Nd2Sn2O7's band gap is about 3.5 eV. Tl4Sn5S12 is known to have a band gap of 1.51 eV. ZnCu1.6Ag0.4SnSe4 and Ba2SnSe3F2 have band gaps of 0.95 and 2.49 eV, respectively. Take the band gap of Li2SnS3 to be 2.38 eV. Sn(IO3)4's band gap is 3.96 eV.